Ca3V2O8
Bandgap: 3.55 eV

Ca
Bandgap: 0 eV

CaCe2S4
Bandgap: 2.15 eV

Ba2Ca(BO2)6
Bandgap: 6.97 eV

CaTl3
Bandgap: 0 eV

Ca3Pd4Bi8
Bandgap: 0 eV